Reported measurements

| compound | pressure derivative of the bulk modulus, measured |
|---|---|
| FeGe (P213, at 295 K, by x-ray diffraction under pressure, on a powder) | 4.7 |
| GdMnO3 (Pnma, at room temperature, by x-ray diffraction under pressure, on a powder) | 3.01 |
| Cs3Sb2Br9 (P-3m1, by x-ray diffraction under pressure, on a powder) | 6.3 |
| CeO2 (Fm-3m, by x-ray diffraction under pressure, on a powder) | 4.25 |
| CaWO4 (I41/a, give or take 0.9, at room temperature, by x-ray diffraction under pressure, on a powder) | 5.6 |
| LaBi (Fm-3m, by x-ray diffraction under pressure, on a powder) | 5 |
| LaCo5 (P6/mmm, fitted across a slight collapse near 10 GPa, at room temperature, by x-ray diffraction under pressure, on a powder) | 4.3 |